Ba2ZnCu2(SeO)2
Bandgap: 2.22 eV

MgZn5
Bandgap: 0 eV

CsDyZnS3
Bandgap: 3.84 eV

ZnSc2S2.8Se1.2
Bandgap: 1.83 eV

Zn2Mo3O8
Bandgap: 1.9 eV

Zn3In2S6
Bandgap: 2.81 eV